Bandgap
- CuSe2Cl: 1.45 eV
- RbCl: 8.29 eV